compound & method & value [kbar] \\
\hline
Ba (Im-3m, 298 K): Equilibrium pressure at which bcc Ba (phase I) transforms to hcp Ba (phase II) at 25 degC; average of three measurements, uncertainty 1.2 kbar & experiment & 55.3 \\
CeRhIn5 (P4/mmm, tetragonal HoCoGa5 type): suppression of antiferromagnetic order at zero field (quantum critical point) & experiment & 23 \\
MnAu2 (I4/mmm, 2 K): Hydrostatic pressure (compression, not biaxial strain) above which the spin spiral of MnAu2 collapses into a ferromagnet at low temperature & experiment & 16.4 \\
K2WO4 (C2/m): Approximate applied pressure at which compressed K2WO4 changes from its ambient monoclinic phase to a high-pressure phase, as seen in its Raman spectra (external pressure up to about 45 kbar, not biaxial strain; compression counted positive) & experiment & 13 \\
NaNO3 (R-3c, 295 K): Pressure at which NaNO3 passes continuously from the paraelectric calcite structure (R-3c) to a ferroelectric R3c phase at room temperature & experiment & 45 \\
Al2ZnS4 (Fd-3m): Critical hydrostatic (compressive) pressure at which spinel ZnAl2S4 transforms reversibly to a denser phase, thought to be like calcium ferrite; the two phases coexist from 180 to 230 kbar & experiment & 230 \\
BaRuO3 (Pm-3m, powder): Pressure up to which BaRuO3 stays a cubic perovskite, its Ru-O bond shortening continuously (a lower bound: the highest pressure applied, with no structural transition seen) & experiment & 100 \\
HgS (F-43m, powder): Pressure at which the cinnabar phase was first seen (absent at 3 kbar) on compressing zinc blende HgS(1-x)Se(x) with x = 0.49 (49% of S replaced by Se) at room temperature & experiment & 6 \\